The band gap is 6.0 eV in perchlorate of potash (KClO₄), against 2.53 eV in Hg₄BiSe₂Cl₅.